| Crystal | Band-gap energy (eV) |
|---|---|
| Cs2PtBr6 | 1.88 |
| PuPd3 | 0 |